Eg(LiCu3TiS4) = 2.23 eV.

Consider CsHfCuS3, which has a gap of about 1.7 eV.

How wide is the gap in Hf3Fe(CuS4)2? It's around 0.22 eV.

Cu2Lu is a metal, with no gap.

The gap is 2.95 eV in Sr2ScO3CuSe, against 1.59 eV in Cu6GeWSe8.

For Cu2ZnSn0.5Si0.5S4, Eg = 1.7 eV.

Going from CuBi(PSe3)2 to Sr2ScO3CuS, the gap rises from 1.2 eV to 3.17 eV.

Another example is Cu2PbO2, with a gap of 1.7 eV.